Measured properties

Measurements on CrBO3 (R-3c) yield a Néel temperature of 15 K. By experiment, one obtains for FeSb2O4 (P42/mbc, by magnetometry and neutron diffraction, on a powder) a Néel temperature of 45 K. Measurements on TbAsRuO (P4/nmm, roughly, of the Tb moments, by magnetic susceptibility and heat capacity, for Tb) yield a Néel temperature of 7 K. Measurements on TlCrO3 (Pnma, by magnetic susceptibility and heat capacity) yield a Néel temperature of 89 K. By experiment, one obtains for CrPS4 (C2/m, by magnetometry, on a single crystal) a Néel temperature of 37.9 K. By experiment, one obtains for HoB12 (Fm-3m) a Néel temperature of 7.4 K. Measurements on EuZnSn (Pnma, though Mössbauer spectra show some order from 26.5 K, by magnetic susceptibility) yield a Néel temperature of 20.5 K. Measurements on GdCuSi (P63/mmc) yield a Néel temperature of 14 K.